Eg(CsPbBr0.6Cl2.4) = 2.79 eV.

Another example is Cs2Sn0.25Ti0.75Br6, with a bandgap of approximately 1.81 eV.

Hg3AsSe4Br possesses a bandgap of 2.1 eV.

Bi2BrIO2 has a 1.86 eV bandgap.

CsSnBr0.99Cl2.01 has a 2.42 eV bandgap.

For RbBr, Eg = 7.4 eV.